Band gap
- Ag0.5In0.5ZnS2: 1.95 eV
- Cs₂TiAg₂S₄: 2.44 eV
- Nb₃Ag: 0 eV
- Ag₂S (monoclinic): 1.0 eV
- AgI (wurtzite): 3.0 eV
- Ag₂In₂SiSe₆: 1.68 eV
- AgMg₃: 0 eV
- KAg₃Se₂: 1.0 eV
- AgBi: 0 eV
- Ag₂PbSiS₄: 1.87 eV